Band-gap energy
- MnZnTe2: 2.0 eV
- Cu2ZnSnS0.92Se3.08: 1.19 eV
- zinc germanium diarsenide: 1.15 eV
- Zn3Ta2O8: 4.5 eV
- Li0.2Zn0.8Ge1.2Ga0.8N3: 3.16 eV
- Cd0.908Zn0.092Te: 1.56 eV
- Ag2ZnGeS4: 2.5 eV
- zinc germanium phosphide: 2.2 eV
- ZnCd2Se3: 1.99 eV
- Ag2ZnSiS4: 3.28 eV